composition	elastic constant C33 (measured) [GPa]
Ca(HO)2 (P-3m1)	35.4
Na0.968Ca0.032Al0.968Mg0.032Si2O6 (C2/c)	274
Cd (P63/mmc, 300 K)	50.85
Pr (P63/mmc, 295 K)	57.4
SmScO3 (Pnma)	287
Bi (R-3m)	38.11
BaClF (P4/nmm)	65.6
Mg0.98Mn0.02O2H2 (P-3m1, brucite, trigonal, 300 K)	49.5
LuNi2B2C (I4/mmm, 77 K)	306.8
ReB2 (P63/mmc, hexagonal ReB2 type, 295 K)	1023
Ti (P63/mmc, 300 K)	180.7
N2 (P63/mmc, 47.5 K)	2.488
Al2SiO5 (Pnnm)	380.1
ZrSiO4 (I41/amd, zircon, 293 K)	500.4
Ca0.96Na0.02Mg0.93Fe0.03Cr0.02Si2O6 (C2/c, 298 K)	245.4
SnS2 (P-3m1, 2H (also labelled 1T), trigonal berndtite, 295 K)	39
C (P63/mmc, 300 K)	38.7
GaN (P63mc, wurtzite, 0 K)	393.8
HgCl (I4/mmm)	80.4
Mg (P63/mmc)	61.7
CdSe (P63mc, 300 K)	84.51